The band gap is 5.79 eV in RbZn₂BBr₂O₃, against 3.28 eV in Zn₂NBr.

ZnDy₂S₄'s band gap is 3.1 eV.

The band gap of ZnIn₂S₄ (hexagonal) (2.29 eV) is narrower than that of Cu2Ga2.4ZnS5.6 (2.3 eV).

With a band gap of around 2.41 eV, CsZnYSe₃ is a semiconductor.

It takes about 1.54 eV to lift an electron across the band gap of Cu2.06Zn1.02Ge0.57Si0.41Se4.

Fe₂Ge₂Yb has a band gap of 0 eV. It is a metal.

Ytterbium dialuminide (YbAl₂) is a metal, with no band gap.

Ytterbium(III) sulfide (Yb₂S₃) exhibits a band gap of 2.38 eV.